[experimental] TbCo4B (P6/mmm, for Tb): ordered moment = 7 μB
[experimental] Mn2VGa (Fm-3m, for Mn, 295 K): ordered moment = -1.28 μB
[experimental] BaCoO3 (P63/mmc, powder, hexagonal, chains of face-sharing CoO6 octahedra, for Co): ordered moment = 0.53 μB
[experimental] Cr0.99Fe0.01 (Im-3m, for Cr, 4.2 K): ordered moment = 0.6 μB
[experimental] Ce3InN0.92 (Pm-3m, for Ce, 1.8 K): ordered moment = 1.75 μB
[experimental] CoV2O6 (C2/m, powder, for Co, 4 K): ordered moment = 4.77 μB
[experimental] Ni3Fe (Pm-3m, for Ni): ordered moment = 0.62 μB
[experimental] InPtTm (P-62m, the amplitude of a modulated moment, at 1.6 K, by neutron diffraction, on a powder, for Tm): ordered moment = 5.59 μB
[experimental] Mn3RhGe (P213, powder, for Mn, 1.5 K): ordered moment = 3.07 μB
[experimental] GdRu2Si2 (I4/mmm, at 5 K, by neutron diffraction, on a powder, for Gd): ordered moment = 6.98 μB
[experimental] NdRhGe (Pnma, for Nd): ordered moment = 2 μB
[experimental] YbNiAl (P-62m, for Yb, 0.2 K): ordered moment = 1.9 μB
[experimental] Mn0.97Li0.03Te (P63/mmc, for Mn, 90 K): ordered moment = 4.29 μB
[experimental] Co4Nb2O9 (P-3c1, trigonal, for Co): ordered moment = 2.32 μB
[experimental] FeCo3N (Pm-3m, 10 nm, for Co, 100 K): ordered moment = 1.7 μB
[experimental] TbVO3 (Pnma, for Tb, 9.5 K): ordered moment = 7.89 μB
[experimental] Eu(ZnAs)2 (P-3m1, for Eu, 4 K): ordered moment = 7.33 μB
[experimental] CoV2O4 (Fd-3m, cubic spinel, for V): ordered moment = 0.47 μB
[experimental] Co(SbO3)2 (P42/mnm, give or take 0.2, extrapolated to 0 K, by neutron diffraction, for Co): ordered moment = 3.3 μB
[experimental] Fe2.9GeTe2 (P63/mmc, hexagonal layered Fe3GeTe2 type, for Fe): ordered moment = 1.5 μB
[experimental] GdInCu4 (F-43m, powder, for Gd, 2 K): ordered moment = 6.9 μB
[experimental] Mn3SnC (Pm-3m, powder, cubic antiperovskite, for Mn, 6 K): ordered moment = 2.3 μB
[experimental] Ho2Ti2O7 (Fd-3m, pyrochlore, for Ho): ordered moment = 10.3 μB
[experimental] Eu2GeSe4 (P21, for Eu, 2.2 K): ordered moment = 6.92 μB
[experimental] Fe3GaTe2 (P63/mmc, hexagonal layered van der Waals, for Fe, 3 K): ordered moment = 1.68 μB
[experimental] YBa2Cu3O6.1 (P4/mmm, for Cu): ordered moment = 0.55 μB
[experimental] TbNi2Si2 (I4/mmm, polycrystal, for Tb, 4.2 K): ordered moment = 8.8 μB
[experimental] PuAs (Fm-3m, for Pu): ordered moment = 0.75 μB
[experimental] Ba3Nb2CoO9 (P-3m1, powder, for Co, 0.24 K): ordered moment = 0.97 μB
[experimental] PdCrO2 (R-3m, at 2 K, by neutron diffraction, on a single crystal, for Cr): ordered moment = 2.2 μB
[experimental] MnNi3 (Pm-3m, for Mn): ordered moment = 3.2 μB
[experimental] Cs3Fe2Cl9 (P63/mmc, at 1.6 K, by neutron diffraction, on a powder, for Fe): ordered moment = 4.23 μB